Table 5. Band gap of some solids
Material	E_g (eV)
SrMg3SiN4	3.9
Bi2O2(OH)(NO3)	3.24
CsTaN2	2.2
Na2HC3N3O3	5.06
Zr3N4 (I-43d)	1.6
CsHgNCl2O3	3.1
AlN	6.2
V3N	0
GaN	3.4
Al23O27N5	6.2